| Compound | Eg (eV) |
|---|---|
| C₁₈H₁₄N₂O₂S₂ | 2.46 |
| PbSnS₂ | 1.05 |
| Ti0.2Ta0.8S2 | 0 |
| Hg₃S₂Cl₂ | 2.56 |